silver(II) fluoride (AgF2)
Band gap: 2.2 eV

YbAgCu4
Band gap: 0 eV

Ag3Sb
Band gap: 0 eV

AgLa3GeS7
Band gap: 2.5 eV

magnesium silver antimonide
Band gap: 0.16 eV

silver aluminate
Band gap: 2.95 eV

silver indium oxide (AgInO2)
Band gap: 1.92 eV

AgInSnSe4
Band gap: 0.94 eV

Ag0.65Bi0.45I2
Band gap: 1.5 eV

CdAg
Band gap: 0 eV